The band gap of PbBi2Se4 (0.32 eV) is narrower than that of CuIn2Se3.5 (1.22 eV). Cu2CdGeS0.8Se3.2 is a semiconductor whose band gap is 1.45 eV. For Sr1.3Pb0.7GeSe4, E_g = 1.65 eV.